Band-gap energy
- LiNb0.55Ta0.45O3: 3.97 eV
- bismuth orthotantalate: 2.7 eV
- NiTa3S6: 0 eV
- copper tantalum nitride (CuTaN2): 1.5 eV
- Rb3Ta2AsS11: 2.21 eV
- La3TaO7: 4.6 eV